EuO (Fm-3m, film, 5 nm): Ferromagnetic Curie temperature of a 5 nm thick EuO film, lowered from the bulk's 69 K by measurement -> value 65 K